Experimental results

compound	formation enthalpy (experimental) [kJ/mol]
Ca5Si3 (I4/mcm, powder, 298 K)	-442
Ag2Te (P21/c)	-37
Co3O4 (Fd-3m)	-910
NaI (Fm-3m)	-288
LiMn2O4 (Fd-3m, 298 K)	-1380
ScIr (Pm-3m, give or take 0.031, by direct synthesis calorimetry)	-180
IrGe (Pnma, by direct synthesis calorimetry)	-66
Al2SiO5 (Pnnm, 298.15 K)	-2590
HgO (Pnma, 298 K)	-91
FeSiO3 (Pbca, 298.15 K)	-1200
SiC (F-43m, give or take 0.033, at 298 K)	-73
Li3BN2 (P42/mnm)	-534
Sm2O3 (Ia-3, powder, 298.15 K)	-1830
Ti2Ga (P63/mmc, give or take 0.015, by high-temperature direct synthesis calorimetry)	-117
PdS2 (Pbca, 298 K)	-81
Na4FeO3 (Cc, 298 K)	-1210